Measured properties

composition, source, value [S/(S+Se) fraction]
"CdCu2GeSe4 (I-42m, powder): Highest nominal sulfur fraction x at which Cu2CdGe(SxSe1-x)4 grown at 500 C was found wholly in the tetragonal I-42m form; at x = 0.15 it is mostly orthorhombic Pmn21", measured, 0.1